CaGe3 is a metal, with no band gap.

What is the band gap of Ca5In2Sb6? It is 0.64 eV.

What is the band gap of Ca3Ir4Ge4? It has none, as it is a metal.

Ca5MnPb3 is a metal, with no band gap.